The forbidden gap of Al3Nb is 0 eV, as it is metallic.

What is the forbidden gap of CaMg2AlN3? It is 3.54 eV.

The valence and conduction bands of MgAl2S4 are separated by approximately 4.14 eV.

TaAl has no forbidden gap: it is a metal.

YbFe2Al10 has no forbidden gap: it is a metal.

The valence and conduction bands of CuAlSe2 are separated by 2.67 eV.